C₄H₄N₆O₅
Forbidden gap: 2.45 eV

NdHfO₂N
Forbidden gap: 3.4 eV

LaWN₃
Forbidden gap: 1.2 eV

Zn₂PN₃
Forbidden gap: 3.7 eV

Cu₃N
Forbidden gap: 1.75 eV

TaON (P21/c)
Forbidden gap: 2.4 eV

HfNCl
Forbidden gap: 3.5 eV

Li₃N
Forbidden gap: 2.2 eV

YTaN₂O
Forbidden gap: 2.1 eV

Mg0.375Mn0.625GeN2
Forbidden gap: 2.7 eV